It takes around 2.48 eV to lift an electron across the energy gap of Rb3Sb2Br9.

How wide is the energy gap in Rb2CuCl2Br2? It's around 1.88 eV.

For CsPbBr0.3Cl2.7, E_g = 2.86 eV.

It takes 2.09 eV to lift an electron across the energy gap of C16H24Br2Cl2CuN2.

The energy gap in thallium monobromide (TlBr) amounts to about 2.68 eV.

With an energy gap of around 1.9 eV, CsSn0.66Ge0.34Br3 is a semiconductor.